Ce₃Sb₄Au₃ (Eg = 0.07 eV) is a narrow-gap material.

Ce₃Al₁₁ has a band gap of 0 eV. It is a metal.